Some typical values of the band-gap energy are 0 eV for vanadium disilicide (VSi₂), 1.3 eV for Cu2ZnSn0.8Si0.2Se4, 1.3 eV for barium disilicide, 3.61 eV for Li₂In₂SiS₆, 1.9 eV for Si₄P₄Ru and 0 eV for scandium monosilicide.